Tin dichloride has a 3.9 eV bandgap.

For CLYC, the bandgap is approximately 7.5 eV.

Pb5(VO4)3Cl has a wider bandgap (2.99 eV) than Sr2Cu(ClO)2 (2.0 eV).

Hg3Te2Cl2's bandgap is around 2.63 eV.

CsSnCl1.5Br1.5 is a semiconductor whose bandgap is 2.26 eV.